The gap of DyCrO3 is around 3.28 eV.

K2V3O8 possesses a gap of 0.5 eV.

NdCuTeO has a gap of 2.26 eV.

Another example is Pb5(VO4)3Cl, with a gap of 2.99 eV.

Cs2O has a 2.0 eV gap.

It takes 0.1 eV to lift an electron across the gap of LiAg3(RuO3)2.